What is the energy gap of BaSrInO3F? It is 4.08 eV. For BaB2O4, the energy gap is approximately 6.2 eV. The energy gap is 2.47 eV in Li2BaSiSe4, against 1.5 eV in BaFe2(PO4)2. What is the energy gap of BaBrF? It is 8.3 eV. The conduction band of Ba2ThS6 lies 2.46 eV above its valence band.